PuPd₃ has no band gap: it is a metal.

Plutonium sesquicarbide has no band gap: it is a metal.

Platinum diarsenide has a 0.5 eV band gap.

SrPt₂Sb₂ has a band gap of 0 eV. It is a metal.